{"formula": "ZnO (P63mc, powder, 298 K): Volume thermal expansion coefficient of ZnO after the change from wurtzite to rocksalt (Fm-3m), at 298 K and ambient pressure. This is the rocksalt phase's own value, not a difference (positive = expands on heating); it is about three times that of wurtzite", "source": "measured", "value [1e-5 1/K]": 4.77}